Ag₅Zn₈ is a metal (E_g = 0 eV). CdAg is a metallic conductor, and has no band gap. Ag₄Ge is a metal (E_g = 0 eV). For LaAg, the band gap is zero. Consider Ag₂SrGeS₄, which has a band gap of about 1.73 eV. CsAgSe₄ is known to have a band gap of around 1.63 eV.